| Crystal | Energy gap (eV) |
|---|---|
| TlSn₂I₅ | 2.14 |
| Tl₄CdI₆ | 2.8 |
| BaBrI | 5.58 |
| Bi₄ClI₃O₄ | 1.81 |
| Hg₃S₂I₂ | 2.25 |
| Cs₂TiBr₂I₄ | 1.04 |